| Material | Bandgap (eV) |
|---|---|
| Sm4Se3O4 | 1.9 |
| Nb5Se4 | 0 |
| Cu2I2Se6 | 1.95 |
| CsCuPSe3 | 2.44 |
| LiGaSe2 | 3.57 |
| Ga2Se0.6Te2.4 | 1.2 |